Another example is Cs2PbI2Cl2, with a band gap of about 3.04 eV.

La3Se4Cl is a semiconductor with a band gap of around 1.75 eV.

How wide is the band gap in Cs2HfCl6? It's 5.6 eV.

The band gap of Li6PS5Cl is about 3.88 eV.

$E_g$(Te3Cl2) = 1.52 eV.

The band gap of Hg2Cl2 is 3.5 eV.